CaAu5 is a metal, with no forbidden gap.

CaMgZnN2 is known to have a forbidden gap of approximately 2.45 eV.

CaGaSi has no forbidden gap: it is a metal.

What is the forbidden gap of CaHg3? It has none, as it is a metal.

CaIr2 has no forbidden gap: it is a metal.

Ca3V2O8 ($E_g$ = 3.55 eV) is a wide-gap material.

Ca3N2 is a semiconductor whose forbidden gap is about 1.55 eV.

Ca2Os2O7 is a narrow-gap material whose forbidden gap is 0.24 eV.

With a forbidden gap of around 2.94 eV, Ca2PbO4 is a semiconductor.

CaBi2 has no forbidden gap: it is a metal.